| Crystal | Band gap (eV) |
|---|---|
| Bi3SbO7 | 2.71 |
| CoBi | 0 |
| Bi2TeSe2 | 0.25 |
| Cs3Bi2Cl9 | 3.28 |
| Bi0.5Na0.5TiO3 | 3.3 |
| Bi2O3 (α) | 2.85 |